KNb3O8 is known to have a forbidden gap of 3.7 eV.

Another example is K2V3O8, with a forbidden gap of 0.5 eV.

KY(WO4)2 has a 4.3 eV forbidden gap.

The forbidden gap in K2Ti6O13 amounts to about 3.5 eV.